By experiment, one obtains for UGa2 (P6/mmm) a unit cell of a = 4.213 Å, c = 4.012 Å.

By experiment, one obtains for Ce2Fe2S2O3 (I4/mmm, powder) a unit cell of a = 4.002 Å.

By experiment, one obtains for Y3Co3.25Al0.75 (Cmcm, 295 K) a unit cell of a = 4.091 Å, b = 10.173 Å, c = 12.934 Å.

By experiment, one obtains for AlAgSe2 (I-42d) a unit cell of a = 5.956 Å, c = 10.75 Å, 23.83 Å³ per atom.

By experiment, one obtains for ThTe (Pm-3m) a unit cell of a = 3.827 Å, 28.02 Å³ per atom.

Measurements on TbMnO3 (Pnma, powder, orthorhombic distorted perovskite, Pbnm setting, 12 K) yield a unit cell of b = 5.823 Å, c = 7.384 Å.

By experiment, one obtains for MgH12C3SO7 (P21/c, 173 K) a unit cell of 9.28 Å³ per atom.

By experiment, one obtains for EuMg5 (P63/mmc) a unit cell of a = 10.412 Å, c = 10.762 Å, 28.07 Å³ per atom.

By experiment, one obtains for CuIr2Te3.85S0.15 (P-3m1, trigonal defected NiAs type, 300 K) a unit cell of c = 5.395 Å.

Measurements on FeB (Pnma, powder) yield a unit cell of a = 5.505 Å.

By experiment, one obtains for SnC4N2H6S2 (Pmmn, 174 K) a unit cell of a = 7.769 Å, b = 9.654 Å, c = 5.569 Å, 13.92 Å³ per atom.

Measurements on Ni3Sn4 (C2/m) yield a unit cell of 17.86 Å³ per atom.

By experiment, one obtains for SrPt4P6 (C2/c) a unit cell of b = 7.984 Å.

Measurements on SrHCl (P4/nmm, powder) yield a unit cell of c = 6.961 Å.

Measurements on Ba3CdIr2O9 (C2/c, powder, monoclinically distorted 6H perovskite, 300 K) yield a unit cell of a = 5.899 Å, b = 10.197 Å, c = 14.741 Å.

Measurements on ZrMnTlF7 (P21/m, 293 K) yield a unit cell of 15.17 Å³ per atom.

By experiment, one obtains for Li3HTe (Pm-3m, powder, cubic antiperovskite, 300 K) a unit cell of a = 4.222 Å.

By experiment, one obtains for Na3PuO4 (Fmmm, powder, 295 K) a unit cell of b = 9.634 Å.

Measurements on Cu5Si2S7 (Cc) yield a unit cell of 17.54 Å³ per atom.

Measurements on MgPH16NO10 (Pmn21) yield a unit cell of a = 6.955 Å, b = 6.142 Å, c = 11.218 Å, 8.26 Å³ per atom.

By experiment, one obtains for C5H11N2O5 (C2, 130 K) a unit cell of 8.73 Å³ per atom.

By experiment, one obtains for Cs2LiGaF6 (P-3m1) a unit cell of a = 6.249 Å, c = 5.086 Å, 17.20 Å³ per atom.

Measurements on GdCoSi (P4/nmm, powder) yield a unit cell of a = 3.975 Å, c = 6.746 Å.

By experiment, one obtains for Fe1.02Se (P4/nmm) a unit cell of a = 3.771 Å, c = 5.521 Å.

Measurements on K3In0.98Ce0.02F6 (I4/m) yield a unit cell of a = 12.509 Å, c = 17.689 Å.

By experiment, one obtains for Hg2O1.01I0.97Br0.01Cl0.01 (C2/c) a unit cell of a = 17.58 Å, b = 6.979 Å, c = 6.693 Å.

By experiment, one obtains for La2Mg17 (P63/mmc) a unit cell of a = 10.36 Å, c = 10.24 Å, 25.05 Å³ per atom.

By experiment, one obtains for Lu0.3Y0.7VO4 (I41/amd, 295 K) a unit cell of a = 7.08 Å, c = 6.282 Å.

Measurements on MnCoGe (Pnma, powder, 295 K) yield a unit cell of a = 5.966 Å, b = 3.822 Å, c = 7.059 Å.

Measurements on YIO (P4/nmm) yield a unit cell of a = 3.92 Å.

Measurements on Cu2PHO5 (Pnnm, 200 K) yield a unit cell of a = 8.051 Å, b = 8.377 Å, c = 5.88 Å, 11.02 Å³ per atom.

Measurements on C30H15IN9 (P1, 293 K) yield a unit cell of a = 7.168 Å, b = 7.629 Å, c = 13.68 Å.